Consider BaAl2B2O7, which has a gap of approximately 6.19 eV.

Fe2O3 is characterized by a gap of 2.2 eV.